For TlSbS2, E_g = 1.56 eV. How wide is the band gap in TlSe? It's about 0.74 eV. TlFeTe2 is known to have a band gap of 0.42 eV. Another example is TlGaSnSe4, with a band gap of 1.95 eV. TlInGe2Se6 is characterized by a band gap of 2.38 eV. Tl4GeS4 is known to have a band gap of about 2.1 eV. It takes about 0.88 eV to lift an electron across the band gap of Tl2InGaTe4. The band gap is 2.39 eV in TlPb2Br0.5I4.5, against 0.72 eV in AgTlSe2. The valence and conduction bands of ScTlS2 are separated by 1.51 eV.